Measurements on Al2O3 (R-3c, along c, 300 K) yield a linear thermal expansion coefficient of 5.9 10⁻⁶/K.